| Material | E_g (eV) |
|---|---|
| TbV2BiO8 | 2.62 |
| YbV2BiO8 | 2.6 |
| Cs3Bi0.8Sb1.2Br9 | 2.45 |
| Cs3Bi2Br6.75Cl2.25 | 2.67 |
| BiTeBr | 0.62 |
| BiBr0.5I0.5 | 0.1 |
| CsPbBr1.5Cl1.5 | 2.72 |
| LaBr3 | 5.3 |
| AgBr0.75I0.25 | 2.45 |
| CsSnIBr2 | 1.65 |